Table 3. Band gap of some solids
Material	Eg (eV)
Gd4O4Se3	1.46
Gd4GaSbS9	2.41
Y2GdSbO7	2.44
GdAlO3	7.08
Gd2Ti2O7	3.5
Ca2GdSbO6	4.7